Values from experiment

According to lab measurements, Cs2U3Te2O14 (P-1) has a unit cell of 19.02 Å³ per atom.